Some typical values of the band gap are 3.75 eV for BaGa2SiS6, 3.83 eV for Sr2GaSbO6, 1.2 eV for ZnGaTe2 and 0 eV for GaPt.